ScGa₃ has no energy gap: it is a metal. For mercury thiogallate (HgGa₂S₄), E_g = 2.84 eV.